Pb₁₀Ag₃Sb₁₁S₂₈ exhibits a band gap of 1.39 eV. The band gap in Cs3Sb0.26Bi1.74Cl9 amounts to around 2.95 eV. The band gap in Ba2As1.25Sb0.75S5 amounts to 1.82 eV. $E_g$(InSb) = 0.17 eV. The band gap of TmSbPd is approximately 0.09 eV. For Sr₂Sb₂O₇, $E_g$ = 4.0 eV.